Values from experiment

NdGaO3 (Pnma, 77 K) was studied experimentally, and its elastic constant C55 equals 108 GPa.

KClO4 (Pnma) was studied experimentally, and its elastic constant C55 equals 9.1 GPa.